PrB2Rh2C is metallic, so its bandgap is 0 eV. Tantalum hemicarbide (Ta2C) has a bandgap of 0 eV. It is a metal. What is the bandgap of VC0.5? It has none, as it is a metal. CsBiC4 has a bandgap of 0 eV. It is a metal. Zr3Al3C5 has a bandgap of 0 eV. It is a metal. K2HC3N3O3 exhibits a bandgap of 4.94 eV. The bandgap of plutonium sesquicarbide is 0 eV, as it is metallic. What is the bandgap of benzene? It is 8.0 eV. YCoC is metallic, so its bandgap is 0 eV. The accepted value for the bandgap of B4.3C is 2.09 eV.